NaSnAs
Band gap: 0.65 eV

Cs2SnCl2.97Br3.03
Band gap: 3.59 eV

Li₂ZnSnSe₄
Band gap: 2.0 eV

RbSn₂Br₅
Band gap: 3.08 eV

Pb0.8Sn0.2S
Band gap: 1.22 eV

Cs2SnCl5.11Br0.89
Band gap: 4.42 eV

K₂Ag₂SnS₄
Band gap: 2.66 eV

PbSnF₄
Band gap: 3.5 eV

TlGaSn₂Se₆
Band gap: 1.86 eV

K₂Sn₂S₅
Band gap: 2.36 eV